FeGa2.466Al0.534 is characterized by a band gap of 0.35 eV. LuGa5Co is a metal ($E_g$ = 0 eV). For Ga1.2In0.8O3, the band gap is around 3.82 eV. PuGa3 is a metal, with no band gap. Consider GaAs0.2Sb0.8, which has a band gap of 0.68 eV. GaN has a 3.4 eV band gap.